composition	value (measured) [K]
SrCu2O3 (Cmmm): Néel temperature of the antiferromagnetic order that Zn induces in the spin-gapped ladder SrCu2O3, at its broad maximum against Zn content, with about 4% of Cu replaced by Zn (approximate; order is already seen at 1% Zn)	8
Gd2O3 (C2/m): Temperature at which monoclinic B-type Gd2O3 (C2/m) turns into hexagonal A-type (P-3m1) at ambient pressure, the hexagonal phase being the stable one above it	2383
CoB (Pnma): Ferromagnetic Curie temperature of Co0.1Mn0.9B, that is CoB with 90% of the Co replaced by Mn	537
Sm(MnSi)2 (I4/mmm, powder): Temperature at which the low-temperature ferromagnetic state (Sm sublattice ordered) gives way to antiferromagnetism on warming in Ge-free SmMn2Si2, the reference for Ge substitution	41
LuCrO4 (I41/amd): Néel temperature of zircon-type LuCrO4, below which the Cr5+ spins order antiferromagnetically	9.1
Cr2CoO4 (Fd-3m, nanostructure): Ferrimagnetic Curie temperature of CoCr2O4 nanoparticles with 5% of the Co replaced by Cu, up from 97.7 K in the undoped sample of the same series	100.4
CrSiTe3 (R-3): Ferromagnetic Curie temperature of undoped CrSiTe3, from the zero-field specific-heat peak (reference for Ge substitution on the Si site)	32.68
NbSe2 (P-6m2, film, 1 layer): Superconducting ordering temperature of monolayer NbSe2 with S replacing Se at x = 0.49 in NbSe2-xSx (about a quarter of the Se sites), taken where the tunnelling coherence peaks vanish. It is the maximum against S content, up from about 0.9 K (from a gap fit) in the undoped monolayer grown the same way; more S lowers it again	2.9
Sm2MnNiO6 (P21/c, film): Ferromagnetic Curie temperature of a nearly random film with 47% Ni/Mn antisite disorder (Ni and Mn swapped; share of Ni-Ni neighbours by EXAFS, 50% being random); down from 150.1 K at 5%	128.5
MnSb (P63/mmc, polycrystal): Curie temperature (approximate, onset of ferromagnetic or canted ferromagnetic order) with 50% of the Mn replaced by Cr, Mn0.5Cr0.5Sb; lowered from about 600 K in undoped MnSb	390
MnSi (P213): Helimagnetic ordering temperature under a hydrostatic pressure of 1.21 GPa (about 30 K at ambient pressure)	10.96
Mo3S4 (R-3): Superconducting transition temperature of Mo6S6I2, in which iodine replaces one S atom in four (all those on the threefold axis); raised from below 2 K in unsubstituted Mo6S8	14